Some typical values of the bandgap are 2.66 eV for DyV2BiO8 and 2.05 eV for Bi2CrO6.